| compound | electron mobility [cm²/(V s)], measured |
|---|---|
| Ce3Te4 (I-43d, polycrystal, 4.6e+21 carriers per cm³, Hall, 295 K) | 4 |